Values from experiment

| composition | electronic permittivity, experimental |
|---|---|
| Ge2Sb2Te5 (Fm-3m) | 37.1 |
| Te (P3221, in the basal plane) | 23 |
| LiBr (Fm-3m) | 3.17 |
| Hf0.8Y0.2O1.9 (Fm-3m, doped, cubic) | 4.27 |
| NaCl (Fm-3m) | 2.33 |
| Pb3MgNb2O9 (Pm-3m, cubic perovskite (average), B-site disordered relaxor) | 5.83 |
| Sn (Fd-3m, film) | 24 |
| LiNbGeO5 (Pnma, along c) | 4.4 |
| TbFeO3 (Pnma, orthorhombic perovskite, along b, 300 K) | 4.79 |
| TbMnO3 (Pnma, orthorhombic perovskite, along b) | 5.5 |
| LiGaO2 (Pna21, along a) | 3.05 |
| CdSe (P63mc, along c) | 6 |